W2C
Band gap: 0 eV

CsHf0.5W1.5O6
Band gap: 3.5 eV